CsSnIBr₂
Forbidden gap: 1.65 eV

CsEuBr₃
Forbidden gap: 2.9 eV

Cs2SnCl5.11Br0.89
Forbidden gap: 4.42 eV

CdSnSBr₂
Forbidden gap: 2.72 eV